Researchers measured ErFeO3 (Pnma, orthorhombic distorted perovskite) and found that its magnetic order is antiferromagnetic.